Band gap
- Ho(FeGe)₂: 0 eV
- Bi₂Fe₄O₉: 2.1 eV
- Fe₁₀Ti₁₀O₃₅: 2.5 eV
- LaBiFe₂O₆: 2.17 eV
- Al₂(FeSi)₃: 0.18 eV
- FeP₂: 0.37 eV
- FeAs₂: 0.2 eV
- FeAs: 0 eV
- Ba₃FeS₄Cl: 1.65 eV
- Fe₃Th₇: 0 eV